Band gap
- InAs0.81P0.19: 0.56 eV
- RbEuAsS₃: 2.0 eV
- Ga2.5As1.5Se1.5: 1.6 eV
- vanadium arsenide: 0 eV
- ZrRuAs: 0 eV
- Cs₂SnAs₂Se₉: 1.45 eV
- K₃Ta₂AsS₁₁: 2.21 eV
- RbFe₂As₂: 0 eV
- arsenic(III) sulfide: 2.5 eV
- AsRh: 0 eV